Some typical values of the band gap are 8.7 eV for magnesium orthosilicate (Mg2SiO4) and 0 eV for MgNi3C.